B2O3 (Cmc21) | lab-measured | unit cell c = 4.129 Å